CuP2 is a semiconductor with a bandgap of 1.55 eV.

Rb2MnP2Se6 has a bandgap of 2.41 eV.

The bandgap of RuP4 (0.38 eV) is narrower than that of CuGe2P3 (0.9 eV).

ZrRuP is a metallic conductor, and has no bandgap.

With a bandgap of around 2.02 eV, CdP2 is a semiconductor.

The bandgap in Pb2P2S6 amounts to about 2.57 eV.

E_g(ScV0.2P0.8O4) = 4.18 eV.

The conduction band of Ag1.5Cu1.5PS4 lies approximately 2.37 eV above its valence band.

What is the bandgap of Cd3PCl3? It is 2.7 eV.